CsSnCl0.3Br2.7 is a semiconductor whose band gap is around 1.87 eV. MgBr₂'s band gap is about 8.2 eV. The band gap in BiBr amounts to around 0.22 eV. What is the band gap of CsPb2Cl0.93Br4.07? It is approximately 3.88 eV. How wide is the band gap in Pb3.0SBr2.6I1.5? It's approximately 2.33 eV. CuAlBr₄ is known to have a band gap of around 4.39 eV.